Table 2. Gap of some solids
Material	Eg (eV)
Bi2O3 (α)	2.85
Li2ZrTeO6	4.06
Ag2ZrF2(SeO3)2	3.12
Ag2O	1.2
Ag2MoO4	3.38
BaSn(PO4)2	3.65